| Compound | Band gap (eV) |
|---|---|
| SbSI | 1.84 |
| NdMo6S8 | 0 |
| Ce3Sb4Au3 | 0.07 |
| Na3Sb | 1.1 |
| Cu2Sb | 0 |
| LaRhSb | 0 |
| LaCuSb2 | 0 |
| La4Sb3 | 0 |
| AlSb | 1.6 |
| Bi0.6Sb1.4Te3 | 0.18 |